GdAlO3 (Eg = 7.08 eV) is an insulator. NbAgSe2O7 exhibits a band gap of approximately 3.12 eV. The valence and conduction bands of Ga(IO3)3 are separated by around 3.94 eV. The accepted value for the band gap of Ti0.99Sn0.01O2 is 3.32 eV. The band gap of Fe2Mo3O8 is approximately 1.0 eV. BiOF exhibits a band gap of around 3.6 eV.